| Compound | Band gap (eV) |
|---|---|
| potassium iodide | 6.2 |
| mercurous iodide (HgI) | 2.37 |
| Tl4CdI6 | 2.8 |
| Cs2Sn2IBr5 | 1.71 |